KSbS2 has a bandgap of around 1.67 eV. The bandgap is 2.6 eV in S, against 0.3 eV in BaTiS3. Another example is Ba4Ge3S9Cl2, with a bandgap of about 2.91 eV.